Q: What unit cell has been measured for K3SnTe3 (P21/c)?
A: 40.08 Å³ per atom.

Task: give the experimental result for YGa1.52Al0.48 (P6/mmm).
Answer: unit cell a = 4.234 Å, c = 4.075 Å

Q: What unit cell has been measured for C8H9NO6 (P-1, 296 K)?
A: 9.61 Å³ per atom.

Q: What unit cell has been measured for KGdP4O12 (C2/c)?
A: 13.38 Å³ per atom.

Q: What unit cell has been measured for Ti6O (P-31m)?
A: a = 5.13 Å, c = 4.74 Å, 15.43 Å³ per atom.

Q: What unit cell has been measured for CsCuHfS3 (Cmcm, 173 K)?
A: a = 3.744 Å, b = 15.286 Å, c = 9.78 Å.

Task: give the experimental result for TbAgGa (Imma).
Answer: unit cell a = 4.542 Å, b = 7.119 Å, c = 7.796 Å

Q: What unit cell has been measured for Na4SnS4 (P-421c, 296 K)?
A: c = 6.952 Å.